Values from experiment

## Tl9TbTe6 (I4/mcm, load 0.196 N)
Measured results
Vickers hardness: 1.1 GPa

## ZrAl3 (I4/mmm, polycrystal, load 0.49 N)
Measured results
Vickers hardness: 4 GPa

## TiCr2 (P63/mmc, 4-layer polytype, polycrystal, load 4.9 N)
Measured results
Vickers hardness: 8.8 GPa

## AgSbTe2 (Fm-3m, 97% dense)
Measured results
Vickers hardness: 1.1 GPa

## YRh3C (Pm-3m)
Measured results
Vickers hardness: 4.4 GPa

## GeTe (R3m)
Measured results
Vickers hardness: 1.3 GPa

## Ti0.945Zr0.055 (P63/mmc)
Measured results
Vickers hardness: 2.6 GPa

## PtSn0.85Sb0.12Bi0.035 (P63/mmc, load 0.245 N)
Measured results
Vickers hardness: 6.4 GPa

## Nb4AlC3 (P63/mmc, polycrystal, load 3 N)
Measured results
Vickers hardness: 6.2 GPa

## Nb (Im-3m, polycrystal, load 9.81 N, 77 K)
Measured results
Vickers hardness: 2 GPa

## CrB2 (P6/mmm)
Measured results
Vickers hardness: 16 GPa

## NiSbS (P213, load 0.98 N)
Measured results
Vickers hardness: 5.2 GPa

## VB2 (P6/mmm)
Measured results
Vickers hardness: 26 GPa

## Ge3N4 (Fd-3m, load 5 N)
Measured results
Vickers hardness: 25 GPa

## UB4 (P4/mbm)
Measured results
Vickers hardness: 24 GPa

## MnBi (P63/mmc, polycrystal)
Measured results
Vickers hardness: 1.1 GPa